The band gap is 3.06 eV for CsCdAuS2, 3.6 eV for Li4CdGe2S7, 0.55 eV for tricadmium diphosphide (Cd3P2), 3.8 eV for Sr2CdTeO6, 0.52 eV for Eu(CdSb)2 and 2.49 eV for Zn0.83Cd0.17Se.